Laboratory data

When Th0.61Sc0.39 (Fm-3m) is measured, the unit cell is a = 4.93 Å.
Researchers measured BaC6O6N2H5 (P21/c, 298 K) and found that its unit cell is 10.65 Å³ per atom.
Researchers measured Zr2CoH5 (P4/ncc) and found that its unit cell is a = 6.909 Å, c = 5.63 Å, 8.40 Å³ per atom.
Researchers measured BaC2(SN)2 (C2/c) and found that its unit cell is a = 10.188 Å, b = 6.872 Å, c = 8.522 Å.
Researchers measured Rb2CoI4 (P21/m) and found that its unit cell is 43.51 Å³ per atom.
Researchers measured In(GaAu)2 (P63/mmc, powder) and found that its unit cell is a = 4.205 Å, c = 12.967 Å.
When Zr6FeSb2 (P-62m, polycrystal) is measured, the unit cell is a = 7.756 Å, c = 3.658 Å.
Researchers measured KRb2RhF6 (Fm-3m) and found that its unit cell is a = 8.876 Å, 17.48 Å³ per atom.
Researchers measured LiI (Fm-3m) and found that its unit cell is a = 6 Å, 27.00 Å³ per atom.
When CaAg0.48Zn0.52 (Pnma) is measured, the unit cell is a = 15.71 Å, b = 4.515 Å, c = 6.098 Å.
When CuAlCl4 (P-42c) is measured, the unit cell is a = 5.43 Å, c = 10.096 Å.
When Sr3Au2 (R-3) is measured, the unit cell is a = 9.604 Å, c = 18.36 Å, 32.59 Å³ per atom.
When LiLaTi2O6 (P4/mmm) is measured, the unit cell is a = 3.881 Å, c = 7.759 Å.
When C9H7N3O2 (Pc, 296 K) is measured, the unit cell is 9.77 Å³ per atom.
When C5H11O2N13 (P-1, 143 K) is measured, the unit cell is 9.44 Å³ per atom.
Researchers measured P3Pb5IO12 (P63/m) and found that its unit cell is a = 9.915 Å, c = 7.48 Å, 15.16 Å³ per atom.
Researchers measured TbTiGe (P4/nmm, polycrystal, 295 K) and found that its unit cell is a = 4.059 Å, c = 7.667 Å.
When LuCr6Ge6 (P6/mmm, 295 K) is measured, the unit cell is a = 5.151 Å, c = 8.265 Å.
When MgPSe3 (R-3) is measured, the unit cell is a = 6.4 Å.
When HCl (Cmc21) is measured, the unit cell is a = 5.825 Å, b = 5.053 Å, c = 5.373 Å, 19.77 Å³ per atom.
Researchers measured InAs0.9P0.1 (F-43m, 300 K) and found that its unit cell is a = 6.042 Å.
When Li3As (P63/mmc) is measured, the unit cell is a = 4.387 Å, c = 7.81 Å, 16.27 Å³ per atom.
Researchers measured Ta2Te4Br10O (P-1) and found that its unit cell is 31.20 Å³ per atom.
When HfNCl0.7 (R-3m) is measured, the unit cell is a = 3.57 Å.